## C22H27N2S (P-1, 99 K)
Lab-measured results
unit cell: 9.4 Å³ per atom